Reported measurements

- GePtYb (Pnma, on a single crystal): Curie temperature (experimental) 5.4 K
- TbMgCo4 (F-43m, from the magnetisation's steepest fall, on a polycrystal): Curie temperature (experimental) 472 K
- EuCl2 (Pnma): Curie temperature (experimental) 1.64 K
- As2CuU (P4/nmm, by magnetic and transport measurements, on a single crystal): Curie temperature (experimental) 133 K
- Cr2CuSe4 (Fd-3m): Curie temperature (experimental) 430 K
- Tb5Pd2In4 (Pbam, with antiferromagnetic order at lower temperatures, by magnetic susceptibility, on a polycrystal): Curie temperature (experimental) 97 K
- UAsS (P4/nmm, though the heat capacity's anomaly is at 115–120 K, by magnetisation, on a single crystal): Curie temperature (experimental) 126 K
- ZrCo2Sn (Fm-3m): Curie temperature (experimental) 448 K
- Gd6FeBi2 (P-62m, roughly): Curie temperature (experimental) 350 K
- LuFe2O4 (R-3m, roughly, perhaps with a slight excess of oxygen, from the magnetic susceptibility, on a single crystal): Curie temperature (experimental) 240 K
- MnNiSi (Pnma, of the Mn moments, for Mn): Curie temperature (experimental) 622 K
- CaCu3O12Sn4 (Im-3): Curie temperature (experimental) 10 K
- Fe2O4Tm (R-3m, roughly, of the Fe moments, by magnetisation measurements, on a polycrystal, for Fe): Curie temperature (experimental) 240 K
- BaCrO3 (P63/mmc): Curie temperature (experimental) 192 K
- Co3Sn2S2 (R-3m, roughly, by magnetometry, on a single crystal): Curie temperature (experimental) 177 K
- EuC2 (C2/c, roughly, by heat-pulse calorimetry, on a polycrystal): Curie temperature (experimental) 14 K
- LaCo5 (P6/mmm): Curie temperature (experimental) 840 K
- Fe17N3Sm2 (R-3m, of the Fe moments, on a powder, for Fe): Curie temperature (experimental) 746 K
- YFe4Cu3O12 (Im-3, where charge disproportionation of the iron sets in too): Curie temperature (experimental) 250 K
- CsNiF3 (P63/mmc): Curie temperature (experimental) 111 K
- Eu2In (Pnma, by AC magnetic susceptibility, on a polycrystal): Curie temperature (experimental) 55 K
- HoRh4B4 (P42/nmc, by neutron diffraction, on a powder): Curie temperature (experimental) 6.8 K
- Y2NiMnO6 (P21/c, from the magnetisation's slope with temperature, on a polycrystal): Curie temperature (experimental) 81 K
- HoZrSb (I4/mmm, give or take 2, by neutron diffraction): Curie temperature (experimental) 22 K